Measured properties

[experimental] Ru (P63/mmc, 295 K): longitudinal speed of sound = 6.78 km/s
[experimental] YS (Fm-3m, from the elastic constants, on a single crystal): longitudinal speed of sound = 5.79 km/s
[experimental] Mg2Si0.79Sn0.2Sb0.01 (Fm-3m, 295 K): longitudinal speed of sound = 6.99 km/s
[experimental] GeTe (R3m, polycrystal, 300 K): longitudinal speed of sound = 2.98 km/s
[experimental] ZnS (F-43m, 295 K): longitudinal speed of sound = 5.398 km/s
[experimental] AgGaTe2 (I-42d): longitudinal speed of sound = 2.99 km/s
[experimental] MgSiO3 (Pbca, polycrystal): longitudinal speed of sound = 8 km/s
[experimental] Al2O3 (R-3c, 295 K): longitudinal speed of sound = 10.88 km/s
[experimental] SiO2 (P3121): longitudinal speed of sound = 6.02 km/s
[experimental] MgSiN2 (Pna21, polycrystal): longitudinal speed of sound = 10.33 km/s
[experimental] NaCl (Fm-3m): longitudinal speed of sound = 4.666 km/s
[experimental] GeTe (R3m, ceramic, rhombohedral, 300 K): longitudinal speed of sound = 3.384 km/s